Values from experiment

## Lu2Si2O7 (C2/m)
Experimental results
Ce3+ absorption energy: 3.54 eV

## LaSiBO5 (P31)
Experimental results
Ce3+ absorption energy: 4.34 eV